Band gap
- magnesium tin nitride (MgSnN2): 2.3 eV
- K2HC3N3O3: 4.94 eV